LiLaSiS4
Gap: 3.71 eV

LaMgNi4
Gap: 0 eV

RbLaTa2O7
Gap: 3.88 eV

LaBi2ClO4
Gap: 2.79 eV

La2PbSe4
Gap: 1.26 eV

CsLa2Ti2NbO10
Gap: 3.85 eV

LaTe
Gap: 0 eV

La2Te3
Gap: 1.4 eV

AgLaSiS4 (P21/c)
Gap: 3.33 eV

LaPd2Ge2
Gap: 0 eV